The forbidden gap is 6.2 eV for BaB2O4, 2.58 eV for BaCdGeS4, 2.3 eV for BaCu2S2, 0 eV for BaPt4Ge12, 3.5 eV for KBa2Ta3O10 and 0.95 eV for Ba2FeSbS5.